The bandgap is 0.3 eV for BaFe1.79Se3, 1.35 eV for ZnSc2Se4, 1.43 eV for Ba4SiSb2Se11, 0.24 eV for Pb0.97Sn0.03Se, 1.82 eV for Zn0.11Cd0.89Se and 1.99 eV for Zn0.33Cd0.67Se.